Values from experiment

formula & method & unit cell \\
\hline
Ru0.739Rh0.261 (P63/mmc) & experiment & a = 2.71 Å, c = 4.29 Å \\
C5H10O3N2 (P212121, 12 K) & experiment & a = 7.46 Å, b = 9.49 Å, c = 9.73 Å, 8.6 Å³ per atom \\